Table 8. Band gap of some solids
Material	$E_g$ (eV)
Mg3(VO4)2	3.85
LuVO4	3.8
V3Pb	0
VOCl	2.0
YbV2BiO8	2.6
V5Si3	0